Laboratory data

When EuSi6 (Cmcm, by magnetisation measurements) is measured, the Néel temperature is 11 K. Researchers measured EuMn2Sb2 (P-3m1, roughly, of the Mn moments, from the heat capacity, on a single crystal, for Mn) and found that its Néel temperature is 130 K. Researchers measured FeF3 (R-3c, by magnetic susceptibility, on a powder) and found that its Néel temperature is 365 K. When TlCoCl3 (Pbca, from magnetisation measurements) is measured, the Néel temperature is 30 K. When Yb3Pt4 (R-3, by heat capacity, on a single crystal) is measured, the Néel temperature is 2.4 K. Researchers measured DyCrO3 (Pnma, of the Cr moments, from the magnetisation, on a powder, for Cr) and found that its Néel temperature is 145 K. Researchers measured FeTe2O5Br (P21/c) and found that its Néel temperature is 11 K. Researchers measured Be13Tb (Fm-3c, by neutron diffraction) and found that its Néel temperature is 16 K. When CeAuBi2 (P4/nmm, from the heat capacity, on a single crystal) is measured, the Néel temperature is 19 K. When SrMnO3 (C2221, roughly, by magnetic susceptibility, on a polycrystal) is measured, the Néel temperature is 280 K. When MnS2 (Pa-3, by neutron diffraction) is measured, the Néel temperature is 48 K. When Nd2O3 (P-3m1, by heat capacity and magnetisation, on a single crystal) is measured, the Néel temperature is 0.55 K. When Dy4FeGa12 (Im-3m, of the Dy moments, from the magnetic susceptibility's maximum, on a flux-grown sample, for Dy) is measured, the Néel temperature is 18 K. When HoPtSi (Pnma, by neutron diffraction and magnetometry) is measured, the Néel temperature is 3.1 K. Researchers measured Ba4O10Ru3 (Cmce, roughly) and found that its Néel temperature is 105 K. Researchers measured Sc2MnSe4 (Fd-3m, by SQUID magnetometry, on a polycrystal) and found that its Néel temperature is 2 K.